Pb₂P₂S₆ is a semiconductor whose band gap is approximately 2.57 eV. Consider PbGa₄S₇, which has a band gap of 3.08 eV. TaS₃ and Ba₃In₂Cu₂S₂O₅ have band gaps of 0.14 and 1.77 eV, respectively. Another example is CdEr₂S₄, with a band gap of approximately 1.8 eV. The accepted value for the band gap of GeV₄S₈ (F-43m) is around 0.3 eV.